| Crystal | $E_g$ (eV) |
|---|---|
| CoSbS | 0.69 |
| Bi2Te1.584S1.416 | 0.2 |
| LaFS0.51Se0.49 | 2.35 |
| Hg₄BiS₂Cl₅ | 2.52 |